Reported measurements

formula & method & value [pF/m] \\
\hline
GeO2 (P42/mnm, in the basal plane): Static (stress-free) absolute permittivity perpendicular to c of the alpha-quartz-type (P3221) phase of GeO2 at room temperature, hydrothermal crystal; the value of that phase itself, not a difference from rutile (vacuum is 8.854 pF/m) & experiment & 65.78 \\